Sr2Ni0.8Zn0.2TeO6 is a wide-gap material with a gap of 3.76 eV.

ZrV₂O₇ has a 2.05 eV gap.